Energy gap
- RhSc: 0 eV
- GdScS₃: 2.1 eV
- scandium phosphide: 1.1 eV
- AgBiSeO: 0.95 eV